Some typical values of the band gap are 0.62 eV for bismuth tellurobromide (BiTeBr), 0.86 eV for thallium indium ditelluride, 1.93 eV for K₂Cd₂Te₃ and 4.1 eV for calcium monotelluride (CaTe).